Band gap
- RhY3: 0 eV
- rhodium diphosphide (RhP2): 1.0 eV